Table 3. Energy gap of some solids
Material	$E_g$ (eV)
Sr2ZnTeO6	4.14
CsSc(SeO3)2	5.2
strontium tetraborate	10.33
magnesium tantalate	4.28
strontium nickel tungstate	3.17
silver chromium dioxide	1.68
cadmium gallium oxide (CdGa2O4)	3.5
cadmium oxide (CdO)	0.84
gadolinium titanate	3.5
RbCdCO3F	5.35